| Crystal | Bandgap (eV) |
|---|---|
| SnSe0.9Te0.1 | 0.76 |
| Cd4HgTe5 | 1.05 |